Ba2In2Si3O10S is a wide-gap material whose band gap is 4.64 eV. For Cu0.8Ag0.2In5S8, $E_g$ = 1.34 eV.